The gap of MoAl₂ is 0 eV, as it is metallic. The gap in BaMoO₄ amounts to 4.43 eV.